PrLuSe₃ (Eg = 1.56 eV) is a semiconductor. Triiron tetraselenide is a metal, with no band gap. Eg(Pb₂V₃Se₅O₁₈) = 3.14 eV. NaH₃(SeO₃)₂ is characterized by a band gap of 4.95 eV. Consider SnSe0.67S0.3I0.03, which has a band gap of about 0.97 eV. It takes 2.1 eV to lift an electron across the band gap of arsenic(III) selenide (As₂Se₃). It takes 3.72 eV to lift an electron across the band gap of silver(I) selenite (Ag₂SeO₃). Take the band gap of HfS0.4Se1.6 to be 1.35 eV. The valence and conduction bands of BGSe (BaGa₄Se₇) are separated by about 2.64 eV. SnS0.83Se1.17 has a 1.53 eV band gap.